Monostrontium ruthenate has a gap of 0 eV. It is a metal. Sr3BiN is known to have a gap of approximately 0.89 eV. Strontium hexaaluminate (SrAl12O19)'s gap is 7.6 eV. The accepted value for the gap of strontium tantalum oxynitride is 2.1 eV.